The conduction band of SmZnAsO lies 1.9 eV above its valence band.

The accepted value for the forbidden gap of RbIO₃ is around 4.0 eV.

Pb₄(BO₃)₂SO₄ has a forbidden gap of around 3.65 eV.

La₂TiZnO₆ has a wider forbidden gap (3.9 eV) than Pb₂V₂Se₂O₁₁ (2.39 eV).

The forbidden gap in Ag₂BiO₃ amounts to 1.25 eV.

GeFe₂O₄ exhibits a forbidden gap of 2.3 eV.

Ca₂GeGa₂S₆O has a 3.15 eV forbidden gap.

Another example is Sr₃SiO, with a forbidden gap of about 0.84 eV.

With a forbidden gap of around 3.8 eV, LuVO₄ is a wide-gap material.